Nb2O5
Band gap: 3.4 eV

Lu2O3
Band gap: 5.5 eV

Ti4Ir2O
Band gap: 0 eV

Ba3(VO4)2
Band gap: 3.8 eV

Ag2MoO4
Band gap: 3.38 eV

Ti0.875V0.125O2
Band gap: 2.59 eV

C8H22N2O20
Band gap: 4.01 eV

Pb3Nb2O8
Band gap: 2.72 eV

Sr2InSbO6
Band gap: 4.2 eV

NaEr(MoO4)2
Band gap: 3.69 eV